The conduction band of CsSbS₆ lies 2.25 eV above its valence band. It takes approximately 3.54 eV to lift an electron across the band gap of SrEr₂S₄. The conduction band of Cu₂MgSnS₄ lies about 1.6 eV above its valence band. Li₄P₂S₆'s band gap is 3.74 eV. With a band gap of 1.67 eV, KSbS₂ is a semiconductor. The accepted value for the band gap of NdSF is 2.6 eV.